cerium dioxide (CeO2)
Energy gap: 3.2 eV

Li2PdO3
Energy gap: 2.29 eV

scandium orthophosphate (ScPO4)
Energy gap: 7.2 eV

Bi4BrI3O4
Energy gap: 1.78 eV

zinc tantalate
Energy gap: 4.36 eV

LaORuP
Energy gap: 0 eV

nickel orthotellurate
Energy gap: 2.6 eV

RbPbCO3F
Energy gap: 4.1 eV

Bi3Re3O11
Energy gap: 0 eV

Sb4Br2O5
Energy gap: 3.4 eV